Na3Sb is a semiconductor with an energy gap of around 1.1 eV.

Going from ErNi0.96Sb to KSb, the energy gap rises from 0.1 eV to 0.9 eV.

V3Sb has an energy gap of 0 eV. It is a metal.

What is the energy gap of PdSbSe? It has none, as it is a metal.

The energy gap of OsSbS is 1.2 eV.